lithium orthotantalate
Gap: 4.65 eV

lutetium vanadate (LuVO4)
Gap: 3.8 eV

Sr3GeOSe4
Gap: 3.52 eV

BiGaTeO6
Gap: 3.49 eV

K2La2Ti3O10
Gap: 3.6 eV

dilithium tungstate (Li2WO4)
Gap: 4.1 eV